Take the band gap of LaBiSSeO to be approximately 0.5 eV.

LaTa3O9 exhibits a band gap of 3.87 eV.

Lanthanum tetraboride is a metallic conductor, and has no band gap.

Going from La4FeSb2S10 to La4InSbS9, the band gap rises from 1.0 eV to 2.07 eV.

AgLa3GeS7 is a semiconductor whose band gap is 2.5 eV.

Lanthanum diiodide is a metal, with no band gap.

Krypton's band gap is approximately 11.61 eV.

The valence and conduction bands of potassium metavanadate are separated by 3.1 eV.

What is the band gap of K2EuSiSe5? It is 2.0 eV.